| Compound | Bandgap (eV) |
|---|---|
| HoFe0.5Cr0.5O3 | 1.94 |
| disilver chromate (Ag2CrO4) | 1.8 |